Ni3Ga is a metal (E_g = 0 eV). It takes 3.89 eV to lift an electron across the band gap of Li0.062Ni0.938O.